| Compound | E_g (eV) |
|---|---|
| lithium iridate (Li2IrO3) | 0.34 |
| Li5GaSe4 | 3.2 |
| LiCdP | 1.3 |
| Li3AlP2 | 2.75 |